The band gap in SrNbO2N amounts to about 1.8 eV.

ZrN is a metal, with no band gap.